TeI (α) (E_g = 1.32 eV) is a semiconductor.

Zirconium tritelluride (ZrTe3) has no forbidden gap: it is a metal.

Diindium tritelluride (In2Te3) and LiGa0.55In0.45Te2 have forbidden gaps of 1.0 and 1.84 eV, respectively.